What is the band gap of Bi₄MoWO₁₂? It is 2.59 eV.

$E_g$(Cs2WO1.3Cl4.7) = 1.35 eV.

What is the band gap of W₂Zr? It has none, as it is a metal.

Tungsten monoboride (WB) is a metal ($E_g$ = 0 eV).

What is the band gap of CsIn0.33W1.67O6? It is 3.5 eV.

Strontium nickel tungstate possesses a band gap of around 3.17 eV.